| Compound | Forbidden gap (eV) |
|---|---|
| Zn3GaInS6 | 3.26 |
| gadolinium stannate | 4.9 |
| gadolinium sesquichloride | 0.85 |
| GdAB (GdAl3(BO3)4) | 7.08 |